NaYbS2 is known to have a band gap of approximately 2.7 eV. E_g(YbS) = 1.0 eV. For YbMo6Se8, the band gap is zero. Fe2Ge2Yb is a metallic conductor, and has no band gap.